KEuSiS4
Bandgap: 1.72 eV

KF
Bandgap: 10.8 eV

K2Fe4O7
Bandgap: 1.44 eV

K2Ti4O9
Bandgap: 3.54 eV

K0.5Bi0.5TiO3
Bandgap: 3.01 eV

K2Cu2ThS4
Bandgap: 2.17 eV